The conduction band of Ba2ZnCu2(SeO)2 lies approximately 2.22 eV above its valence band.

The band gap of CuInS0.8Se1.2 (1.09 eV) is narrower than that of GeS0.15Se0.85 (1.21 eV).

Ba2GdInSe5 is a semiconductor. Its band gap is 2.24 eV.